| Compound | $E_g$ (eV) |
|---|---|
| Zn4In2S7 | 2.79 |
| ZnBi2O6 | 1.8 |
| MgZn | 0 |
| LaZnPO | 1.5 |
| RbZn2BO3Cl2 | 6.26 |
| ZnSc2Se4 | 1.35 |
| Gd2TiZnO6 | 3.8 |
| Cu1.96Zn0.99Ge0.28Si0.74Se4 | 1.86 |
| EuZn2Sb2 | 0.45 |
| Zn2SiO4 | 5.4 |